KTa0.5Nb0.5O3
Forbidden gap: 3.6 eV

GaNb₄S₈
Forbidden gap: 0.13 eV

Ba₅Nb₄O₁₅
Forbidden gap: 3.8 eV

Nb₂PdSe₅
Forbidden gap: 0 eV

PtNb
Forbidden gap: 0 eV

Nb₃Bi
Forbidden gap: 0 eV

Sr₂CrNbO₆
Forbidden gap: 2.36 eV

Nb₄AlC₃
Forbidden gap: 0 eV

CaBi₂Nb₂O₉
Forbidden gap: 3.46 eV

NbCu₃Se₄
Forbidden gap: 2.14 eV